CeMgZn2
Band gap: 0 eV

Mg3N2
Band gap: 2.8 eV

CeMg3
Band gap: 0 eV

MgCu2
Band gap: 0 eV